The valence and conduction bands of PbO (tetragonal) are separated by approximately 1.9 eV.

The band gap of tin dioxide is 3.6 eV.

Another example is iron orthovanadate, with a band gap of approximately 2.1 eV.

Lithium tungsten oxide exhibits a band gap of around 4.1 eV.

Bi₂Fe₄O₉ is a semiconductor with a band gap of about 2.1 eV.

What is the band gap of Sr₂ScO₃CuSe? It is approximately 2.95 eV.